RuS1.90 is a semiconductor with a band gap of around 1.25 eV.

The accepted value for the band gap of RuGa₂ is 0.42 eV.

RuS1.95 is a semiconductor whose band gap is approximately 1.36 eV.

BiRu is a metallic conductor, and has no band gap.

How wide is the band gap in YRuO₃? It's 0.07 eV.

RuSi possesses a band gap of 0.26 eV.